In3Ir is a metal, with no band gap.

LaIrAs is metallic, so its band gap is 0 eV.

V3Ir has a band gap of 0 eV. It is a metal.

The band gap of B2Ir3Th is 0 eV, as it is metallic.

What is the band gap of IrSe2? It is approximately 1.0 eV.

For IrMo3, the band gap is zero.

CeIrSn is a metal ($E_g$ = 0 eV).

For UIr3, the band gap is zero.

What is the band gap of Eu2Ga3Ir? It has none, as it is a metal.

ZrIr2 has no band gap: it is a metal.